Values from experiment

| formula | unit cell, measured |
|---|---|
| RbPdAlF6 (Pnma) | a = 7.29 Å, b = 7.11 Å, c = 10.06 Å |
| K2CrO4 (Pnma) | a = 7.61 Å, b = 5.92 Å, c = 10.4 Å, 16.7 Å³ per atom |
| CoC5N2H5S2 (P21/c, 150 K) | 12.1 Å³ per atom |
| KPaO3 (Pm-3m) | a = 4.34 Å |
| Mn6Ni16As7 (Fm-3m) | a = 11.4 Å, 12.8 Å³ per atom |
| CuH10C6N4Cl4 (P-1, 298 K) | 13.3 Å³ per atom |
| Co2FeAl0.4Si0.6 (Fm-3m) | a = 5.67 Å |
| V0.4Cr1.6GaC (P63/mmc, 295 K) | a = 2.9 Å, c = 12.66 Å |
| U0.55Lu0.45O2 (Fm-3m) | a = 5.33 Å |
| CuIn0.8Ga0.2S0.4Se1.6 (I-42d) | a = 5.71 Å, c = 11.41 Å |
| HoCuAs2 (P4/nmm, powder, ZrCuSi2 type, 4.5 K) | a = 3.86 Å, c = 9.8 Å |
| Ni3Sn4 (C2/m) | 17.9 Å³ per atom |
| Sb2Pb2O7 (Fd-3m) | a = 10.44 Å, 12.9 Å³ per atom |
| Er2Mo2C3 (C2/m) | 14.4 Å³ per atom |
| Pd0.49Ir0.51 (Fm-3m, nanostructure) | a = 3.88 Å |
| Ba3PbO (Pm-3m, 295 K) | a = 5.49 Å |